Going from silver indium oxide to lanthanum gallium oxide (LaGaO3), the energy gap rises from 1.92 eV to 4.4 eV. Calcium bismuth niobate is known to have an energy gap of around 3.46 eV. Another example is neodymium oxide, with an energy gap of 4.6 eV. With an energy gap of approximately 3.48 eV, Cd(SbO3)2 is a wide-gap material. BiMnVO5 has a 1.8 eV energy gap.